Al0.8Ga0.2Sb's band gap is approximately 1.49 eV. The conduction band of Cs3Bi0.4Sb1.6Br9 lies approximately 2.47 eV above its valence band.